LiNb₃O₈ exhibits a band gap of 3.71 eV.

LiNb0.3Ta0.7O3 exhibits a band gap of approximately 4.09 eV.